| Material | Bandgap (eV) |
|---|---|
| YCuTe2 | 0.6 |
| YB2C2 | 0 |